Values from experiment

[lab-measured] YSnF7 (P21, 293 K): unit cell = 14.43 Å³ per atom
[lab-measured] KFeS2 (C2/c): unit cell = a = 7.084 Å, b = 11.303 Å, c = 5.394 Å
[lab-measured] Cs2Pd3S4 (Fmmm): unit cell = c = 14.02 Å
[lab-measured] BaIr2 (Fd-3m, powder, 293 K): unit cell = a = 8.038 Å
[lab-measured] TbNi2B2 (C2/c): unit cell = 12.12 Å³ per atom
[lab-measured] Ca2MgWO6 (P21/c, powder): unit cell = a = 5.426 Å, b = 5.551 Å
[lab-measured] KLi6BiO6 (R-3m, 293 K): unit cell = a = 8.416 Å, c = 7.294 Å, 10.65 Å³ per atom
[lab-measured] Ba5Tm8Zn4O21 (I4/m): unit cell = a = 13.673 Å, c = 5.675 Å, 13.96 Å³ per atom
[lab-measured] CeAl2 (Fd-3m, powder): unit cell = a = 8.09 Å
[lab-measured] BAs (F-43m, powder, 300 K): unit cell = a = 4.779 Å
[lab-measured] YEr(FeO3)2 (Pnma, 295 K): unit cell = a = 5.595 Å
[lab-measured] Ba2SnO4 (I4/mmm, powder): unit cell = a = 4.141 Å, c = 13.283 Å
[lab-measured] BaSr3(SnO3)4 (Pnma): unit cell = a = 5.733 Å, b = 8.099 Å, c = 5.749 Å
[lab-measured] Mn3Ga (P63/mmc, powder): unit cell = a = 5.401 Å
[lab-measured] HfAg2S3 (Cmce): unit cell = a = 11.458 Å, b = 6.628 Å, c = 12.774 Å, 20.21 Å³ per atom
[lab-measured] InH5NOF4 (P-1): unit cell = 9.39 Å³ per atom
[lab-measured] FeSn2 (I4/mcm, 295 K): unit cell = a = 6.533 Å, c = 5.32 Å, 18.92 Å³ per atom
[lab-measured] Sr3TaGa3(SiO7)2 (P321): unit cell = a = 8.293 Å, c = 5.077 Å
[lab-measured] Ba3Al2Cu2F16 (P21): unit cell = 13.51 Å³ per atom
[lab-measured] MnNi6O8 (Fm-3m): unit cell = a = 8.32 Å, 9.60 Å³ per atom
[lab-measured] Dy5Ga3 (I4/mcm): unit cell = a = 7.642 Å, c = 13.91 Å, 25.39 Å³ per atom
[lab-measured] LiClO2 (P42/ncm, 293 K): unit cell = a = 4.722 Å, c = 10.298 Å, 14.35 Å³ per atom
[lab-measured] PrNi0.4Co0.6O3 (Pnma, orthorhombic perovskite, 300 K): unit cell = a = 5.376 Å, b = 7.611 Å, c = 5.388 Å
[lab-measured] BaCu9Ge4 (I4/mcm): unit cell = a = 8.338 Å, c = 12.011 Å, 14.91 Å³ per atom
[lab-measured] C10H7BrN2 (P21/c, 120 K): unit cell = 11.02 Å³ per atom
[lab-measured] KHgAs (P63/mmc): unit cell = c = 9.986 Å
[lab-measured] FeCu2SnS4 (I-42m, polycrystal): unit cell = a = 5.441 Å, c = 10.72 Å
[lab-measured] Be2C (Fm-3m, powder): unit cell = a = 4.343 Å
[lab-measured] EuCu5In (R-3m): unit cell = a = 5.093 Å, c = 30.557 Å
[lab-measured] C14H14CuN4O8 (P-1, 130 K): unit cell = 9.10 Å³ per atom
[lab-measured] CrAuTe4 (P2/m, powder, monoclinic P2/m, 300 K): unit cell = a = 5.49 Å, b = 4.02 Å, c = 7.37 Å
[lab-measured] Nb0.947W0.053 (Im-3m): unit cell = a = 3.295 Å